URhGe (Pnma) by measurement -> Sommerfeld coefficient 160 mJ/(mol K²)